The valence and conduction bands of CaTiO₃ are separated by about 3.5 eV. CaLa₄Ti₄O₁₅ is characterized by a band gap of about 3.79 eV.